How wide is the forbidden gap in CuGa0.75In0.25Se2? It's about 1.46 eV. What is the forbidden gap of Cu2.03Zn1.04Ge0.66Si0.31Se4? It is approximately 1.47 eV. HfS1.2Se0.8 is characterized by a forbidden gap of approximately 1.66 eV. K2EuSiSe5 ($E_g$ = 2.0 eV) is a semiconductor.